Ag2Ta4O11 has a band gap of 3.9 eV.

Cs2BiAgBr6 possesses a band gap of 2.19 eV.